Copper(I) chromite and terbium orthochromite have bandgaps of 3.2 and 3.27 eV, respectively.

It takes 1.4 eV to lift an electron across the bandgap of mercury chromium sulfide.

Eg(chromium niobate (CrNbO₄)) = 2.39 eV.

The bandgap of Cr₃Ru is 0 eV, as it is metallic.

The bandgap of cadmium selenochromite (CdCr₂Se₄) is approximately 1.3 eV.

ZnCr₂Se₄ possesses a bandgap of about 1.28 eV.

How wide is the bandgap in silver chromite (AgCrO₂)? It's approximately 1.68 eV.

CrBe₁₂ is a metallic conductor, and has no bandgap.

The accepted value for the bandgap of gadolinium chromite (GdCrO₃) is 3.21 eV.